| Compound | Eg (eV) |
|---|---|
| KBiSe2 (alloy) | 0.84 |
| K2SbF2Cl3 | 4.01 |
| Na0.3K0.7Ag2PS4 | 2.89 |
| KPAuSe3 | 1.93 |